GePtYb is a metal (E_g = 0 eV).

Ytterbium vanadate possesses a band gap of approximately 3.79 eV.

The band gap of YbCuAl is 0 eV, as it is metallic.

YbInCu4 is a metallic conductor, and has no band gap.

What is the band gap of Yb2AlSi2? It has none, as it is a metal.

It takes around 2.38 eV to lift an electron across the band gap of ytterbium sesquisulfide (Yb2S3).

How wide is the band gap in YbFO? It's 2.1 eV.

For CeYbS3, E_g = 1.3 eV.

Ytterbium(II) selenide is a semiconductor with a band gap of about 1.35 eV.

Ytterbium orthoniobate (YbNbO4) has a 4.9 eV band gap.